Values from experiment

composition & method & smallest direct gap [eV] \\
\hline
Cs2AgBiBr2.01I3.99 (Fm-3m, optical absorption) & experiment & 2.2 \\
CdO (Fm-3m, thermoreflectance, 100 K) & experiment & 2.3 \\